Take the bandgap of ScPdSb to be 0.23 eV.

ScPt₂ has a bandgap of 0 eV. It is a metal.

NaScTe₂ ($E_g$ = 1.2 eV) is a semiconductor.

Scandium orthophosphate (ScPO₄) ($E_g$ = 7.2 eV) is an insulator.